Laboratory data

composition	unit cell (experimental)
SiO2 (P212121)	a = 7.09 Å, b = 7.22 Å, c = 7.3 Å, 15.57 Å³ per atom
Mn2.97Sn1.03 (P63/mmc)	a = 5.676 Å, c = 4.536 Å